What is the bandgap of Ag₂Nb₄O₁₁? It is about 3.1 eV.

The bandgap of NaAg₂ is 0 eV, as it is metallic.